For Al0.66In1.34Se3, Eg = 2.2 eV. For Pb0.975Na0.025Se0.5S0.25Te0.25, Eg = 0.28 eV. Consider Bi₂Te₂Se, which has a bandgap of about 0.3 eV. It takes about 1.9 eV to lift an electron across the bandgap of SrCdGeSe₄. The bandgap is 4.1 eV in Pb₂Ge(SeO₃)₄, against 1.8 eV in Al0.08In1.92Se3. Eg(Ag₂SnSe₃) = 0.81 eV. LiAsSe₂ is a semiconductor with a bandgap of about 1.06 eV. BaGa₂SnSe₆ is characterized by a bandgap of about 1.95 eV. CsCu₅Se₃ has a bandgap of approximately 1.4 eV.